Ga0.8In1.2Se3's band gap is 2.19 eV. The band gap in barium indium oxide amounts to 2.94 eV. AgInS2 (chalcopyrite) has a 1.9 eV band gap. How wide is the band gap in CuIn0.88Ga0.12Se2? It's around 1.02 eV. Al0.28In1.72Se3 is characterized by a band gap of 2.0 eV. Take the band gap of Li3InP2 to be 1.99 eV. Consider cesium sodium indium chloride (Cs2NaInCl6), which has a band gap of 4.9 eV. U2Pt2In is a metal, with no band gap. Consider GaInP2, which has a band gap of about 1.9 eV. Thallium indium ditelluride (TlInTe2)'s band gap is 0.86 eV.